Measured properties

- C8H3Cl3N2O2 (P-1, 174 K): unit cell (measured) 13.4 Å³ per atom
- Co2C5SO5 (P21/c): unit cell (measured) 16.3 Å³ per atom